Values from experiment

composition	elastic constant C66 (experimental) [GPa]
Na0.968Ca0.032Al0.968Mg0.032Si2O6 (C2/c)	93
NbO2 (I41/a, 295 K)	57
LiNiPO4 (Pnma, 295 K)	75.7
YNi2B2C (I4/mmm, 300 K)	142
InN (P63mc, film)	58
In4Se3 (Pnnm)	19
Zn4Si2H4O10 (Imm2, orthorhombic hemimorphite)	25.5
Si3N4 (P63/m)	119
BaTiO3 (P4mm)	113
UCoAl (P-62m, hexagonal ZrNiAl-type, 200 K)	42.8
GaAsO4 (P3121)	19.2
SiO2 (P3121)	39.9
HoVO4 (I41/amd)	16.07
CaFe(SiO3)2 (C2/c, 293 K)	60
SiO2 (C2/c)	58.8
AlPO4 (P3221)	27.9